ZnSe has a wider forbidden gap (2.7 eV) than Zn0.88Mn0.12Te (2.32 eV).

With a forbidden gap of 1.2 eV, FeZnMo₃O₈ is a semiconductor.

It takes around 2.36 eV to lift an electron across the forbidden gap of ZnS0.5Te0.5.

CaMg1.42Zn0.58N2's forbidden gap is 2.8 eV.

It takes around 1.9 eV to lift an electron across the forbidden gap of YZnAsO.